| Material | $E_g$ (eV) |
|---|---|
| K2La2Ti3O10 | 3.6 |
| NbAgSe2O7 | 3.12 |
| BaNb2O6 | 3.77 |
| CsIO2F2 | 4.5 |